Forbidden gap
- TlSn2I5: 2.14 eV
- stannous iodide (SnI2): 2.4 eV
- Sn2SbS1.8Se0.2I3: 1.6 eV
- niobium(V) iodide: 1.0 eV